Measured properties

Ca2AlFePO3 (P4/nmm, polycrystal) | experimental | unit cell a = 3.692 Å, c = 14.934 Å